Cs2SnGeBr6 exhibits a band gap of about 1.9 eV.

NbPtGe is a metallic conductor, and has no band gap.

V5Ge3 has a band gap of 0 eV. It is a metal.

Chromium germanium carbide is a metal (Eg = 0 eV).

For RbTaGeS5, Eg = 1.92 eV.

Hf3Ge2 has a band gap of 0 eV. It is a metal.